Experiments find that CuSb2S3AlCl4 (Pnma, orthorhombic layered, Pnma setting) has a unit cell of a = 18.341 Å, b = 10.81 Å, c = 5.799 Å. Experiment gives Dy2CrSbO7 (Fd-3m, 295 K) a unit cell of a = 10.195 Å. Experiment gives Ti0.83Ta0.17 (P6/mmm) a unit cell of a = 4.622 Å, c = 2.832 Å. Experiments find that Ho2TeS2O13 (P-1, 100 K) has a unit cell of 14.23 Å³ per atom.